Tl₂Mn₂O₇
Gap: 1.6 eV

Sr₂ScO₃F
Gap: 5.38 eV

Ag₂Mo₃Te₃O₁₆
Gap: 2.85 eV

Lu0.5Ho0.5VO4
Gap: 3.68 eV

BGO (Bi₄Ge₃O₁₂)
Gap: 4.1 eV

K₂La₂Ti₃O₁₀
Gap: 3.6 eV